Values from experiment

Q: What saturation moment per atom has been measured for MnFe2Si (Fm-3m, 100 K)?
A: 0.625 μB.

Q: What saturation moment per atom has been measured for Mn1.8Fe1.2Sn (P63/mmc, 5 K)?
A: 1.125 μB.